Measured properties

Experiment gives CdSe (P63mc) an elastic constant C66 of 14.3 GPa.